Ce3Sn7
Band gap: 0 eV

CeRhSi2
Band gap: 0 eV

CeIn2Ni9
Band gap: 0 eV

CeErS3
Band gap: 1.3 eV

CeAl3Ni2
Band gap: 0 eV

CeRhSi3
Band gap: 0 eV

CeRu2Si2
Band gap: 0 eV

CeZn3P3
Band gap: 0.37 eV

CeCoGe3
Band gap: 0 eV

CeRh3
Band gap: 0 eV